RuS1.96 has a 1.38 eV band gap. It takes 0.3 eV to lift an electron across the band gap of Al2Ru. B4Ru4Sc is a metal ($E_g$ = 0 eV). ZrRuAs is metallic, so its band gap is 0 eV. NbRuSi is a metal, with no band gap. URuSn is a metal ($E_g$ = 0 eV).